| Compound | $E_g$ (eV) |
|---|---|
| TlMo6O17 | 0 |
| MoC0.5B0.5 | 0 |
| FeZnMo3O8 | 1.2 |
| Mo6S6Br2 | 0 |
| CsLiMoO4 | 4.2 |
| YMo6Se8 | 0 |
| AlN | 6.2 |
| Zn2NF | 2.8 |
| Si3N4 | 5.05 |
| Ga0.999Eu0.001N | 3.39 |